Take the bandgap of Bi2CrO6 to be 2.05 eV. Bi2W2O9 (Eg = 3.0 eV) is a semiconductor. Cs3Sb0.26Bi1.74Cl9 (Eg = 2.95 eV) is a semiconductor. CuBi(PSe3)2 has a 1.2 eV bandgap. Sr3BiN exhibits a bandgap of 0.89 eV. What is the bandgap of Ag0.65Bi0.45I2? It is 1.5 eV.